The bandgap is 4.63 eV in Cs2SnCl5.77Br0.23, against 2.48 eV in Rb3Sb2Br9. The conduction band of KZn2BO3Br2 lies around 5.93 eV above its valence band. Hg3AsSe4Br's bandgap is 2.1 eV. Cs3Bi2Br6.75Cl2.25 is characterized by a bandgap of 2.67 eV. The bandgap of LiBr is 7.6 eV. Zn2NBr's bandgap is 3.28 eV. The valence and conduction bands of BiOBr0.625I0.375 are separated by 1.84 eV. Going from CsPbBr2.1Cl0.9 to Sb4Br2O5, the bandgap rises from 2.47 eV to 3.4 eV.